Sr3BiN is a semiconductor with an energy gap of around 0.89 eV.

Tritin tetranitride has an energy gap of about 1.55 eV.